Band gap
- ZnTa2O6: 4.36 eV
- TaFeSb: 0.53 eV
- Ta2O5: 4.0 eV
- Tb4GaSbS9: 2.44 eV
- TbTaO4: 4.0 eV
- Tb4O4Se3: 1.38 eV
- RbTb2CuSe4: 1.62 eV
- ScTc2: 0 eV
- Tc: 0 eV
- ThTc2: 0 eV